SrSi2O2N2 is known to have a bandgap of 5.88 eV. SrAuSi3 is a metal, with no bandgap. CeSi has a bandgap of 0 eV. It is a metal. NiSi is metallic, so its bandgap is 0 eV. What is the bandgap of Cu2ZnSiSe4? It is 2.2 eV. Ba3SiO and Ce2SiS5 have bandgaps of 0.62 and 2.34 eV, respectively. For Ba8Si46, the bandgap is zero. What is the bandgap of YSi2? It has none, as it is a metal. What is the bandgap of V3Si? It has none, as it is a metal.